Laboratory data

Experiment gives CeRh6Ge4 (P-6m2, roughly, by resistivity and heat capacity, on a single crystal) a Curie temperature of 2.5 K. Experiments find that YbNi5 (P6/mmm, of the Yb moments, by Mössbauer spectroscopy, for Yb) has a Curie temperature of 0.55 K. Experiments find that Nd2Mo2O7 (Fd-3m, of the Mo moments, on a single crystal, for Mo) has a Curie temperature of 93 K. Experiments find that Ce2Fe17N3 (R-3m, of the Fe moments, in a nitride that decomposes above 600 K, by Mössbauer spectroscopy, on a powder, for Fe) has a Curie temperature of 704 K. Experiments find that Mn2CoGa (F-43m, by magnetometry, on a single crystal) has a Curie temperature of 715 K. Experiment gives Ba2ZnReO6 (Fm-3m, from the susceptibility's derivative, on a polycrystal) a Curie temperature of 16 K. Experiments find that MnNb3S6 (P6322) has a Curie temperature of 40 K. Experiment gives Nb3CrS6 (P6322, where helical order sets in, by muon spin rotation, on single crystals) a Curie temperature of 130 K. Experiment gives HoP (Fm-3m, by neutron diffraction) a Curie temperature of 5.5 K. Experiments find that Ba2FeReO6 (Fm-3m, by neutron diffraction, on a polycrystal) has a Curie temperature of 305 K. Experiments find that EuPd2 (Fd-3m, by resistivity, heat capacity and magnetisation, on a single crystal) has a Curie temperature of 74 K. Experiment gives PuI3 (Cmcm, by magnetic susceptibility) a Curie temperature of 4.8 K. Experiment gives Mn2Mo3O8 (P63mc, of the Mn moments, on a single crystal, for Mn) a Curie temperature of 41 K. Experiments find that HoInPt (P-62m) has a Curie temperature of 23 K. Experiment gives Eu2H6Mg (P-3m1) a Curie temperature of 32 K. Experiments find that RhSnU (P-62m, roughly) has a Curie temperature of 16 K. Experiment gives FeRh (Pm-3m, of the Fe moments, with antiferromagnetic order below about 370 K, by magnetometry, on a bulk sample, for Fe) a Curie temperature of 675 K.